Some typical values of the band gap are 3.2 eV for CaMg2N2, 0.3 eV for Eu(MgBi)2, 7.8 eV for MgO and 0 eV for LaMg3.